CaB6
Bandgap: 1.0 eV

Ba2Ca(BO2)6
Bandgap: 6.97 eV

CaS
Bandgap: 4.4 eV

Ca5Sb2(NH)2
Bandgap: 1.88 eV

Ca5As2(NH)2
Bandgap: 2.01 eV

ScCuCa0.01O2
Bandgap: 3.91 eV